The band gap is 8.7 eV in NaCl, against 3.78 eV in Rb2ZrCl4Br2. The valence and conduction bands of Cs2LiYCl6 are separated by approximately 7.5 eV. Eg(La5As2S9Cl3) = 2.87 eV. It takes around 3.88 eV to lift an electron across the band gap of CsPb2Cl0.93Br4.07. Cs4MnSb2Cl12 is a semiconductor. Its band gap is around 2.98 eV.